Band-gap energy
- Sr3AlSb3: 0.7 eV
- copper aluminum sulfide (CuAlS2): 3.5 eV
- uranium trialuminide (UAl3): 0 eV
- triniobium aluminide (Nb3Al): 0 eV
- chromium aluminum carbide: 0 eV
- LaNiAl: 0 eV
- SrAlSiH: 0.63 eV
- Ca3AlSb3: 0.65 eV
- strontium hexaluminate: 7.6 eV
- barium monoaluminate: 5.8 eV